Forbidden gap
- Cs₂AgTlBr₆: 0.95 eV
- Tl0.9In0.9Sn0.1Se2: 1.66 eV
- Tl₂Ge₂S₅: 2.6 eV
- Tl₄Sn₅S₁₂: 1.51 eV
- CsTl0.9Cl3: 2.5 eV
- thallium bismuth disulfide: 0.4 eV